Eg(Ba2AlSbS5) = 2.57 eV.

The accepted value for the band gap of K6Sb12O18(SbS3)2 is about 2.25 eV.